Laboratory data

compound, source, unit cell
"CaIr2 (Fd-3m, powder)", measured, a = 7.545 Å
HfW2 (Fd-3m), measured, "a = 7.582 Å, 18.16 Å³ per atom"
Ti1.05Al1.944Si0.006 (I41/amd), measured, "a = 3.979 Å, c = 24.425 Å"
RuC4O4 (P21/c), measured, 15.91 Å³ per atom